The band gap is 2.22 eV for Cu6PS5Cl, 2.84 eV for Zn5In2S8, 1.65 eV for SnS1.4Se0.6, 3.42 eV for NaB3P2S10, 0.98 eV for La0.92Bi1.08S3, 1.65 eV for EuS, 2.92 eV for Na6CdS4, 1.2 eV for Cu2S (chalcocite), 2.38 eV for Ce4Si3S12 and 3.54 eV for LiBa2GaS4.